The bandgap is 0 eV for gold diantimonide, 0.4 eV for RhAsSb, 0 eV for U₃Sb₄Co₃, 0 eV for antimony arsenide, 3.4 eV for Sb₄Br₂O₅ and 0.1 eV for ErNi0.96Sb.